The band-gap energy is 1.8 eV for GdFe2BiO6, 2.3 eV for K2Cu2GeS4, 4.43 eV for BaGeOS2, 0 eV for Mn3Ge, 0 eV for BaPt4Ge12 and 1.47 eV for Cu2.03Zn1.04Ge0.66Si0.31Se4.